| Compound | E_g (eV) |
|---|---|
| osmium disilicide | 1.4 |
| Si0.046Ge0.945Sn0.009 | 0.7 |
| SmHfO2N | 2.85 |
| SmPt3Si | 0 |
| Sm4Se3O4 | 1.9 |
| CsSmGeSe4 | 2.2 |
| samarium oxychloride | 4.74 |
| B4Rh4Sm | 0 |
| samarium ferrite (SmFeO3) | 2.06 |
| samarium sesquitelluride | 0.7 |